Another example is CsPb2Cl1.77Br3.23, with a band gap of 3.91 eV.

How wide is the band gap in C16H22Cl6F2N2Sn? It's about 4.24 eV.

For HgCl2, the band gap is about 4.4 eV.

Hg3Se2Cl2 has a band gap of about 3.2 eV.

With a band gap of about 9.4 eV, LiCl is an insulator.

CsSnBr2Cl's band gap is 2.1 eV.